Band gap
- RbAuCl4: 2.37 eV
- Au: 0 eV
- AuGa2: 0 eV
- Ag3AuSe2: 0.9 eV
- CaAuIn2: 0 eV
- Au0.5Pt0.5: 0 eV
- EuAuAs: 0 eV
- BaAu2S2: 2.49 eV
- Cs2Au2I6: 1.31 eV
- B (β-rhombohedral): 1.56 eV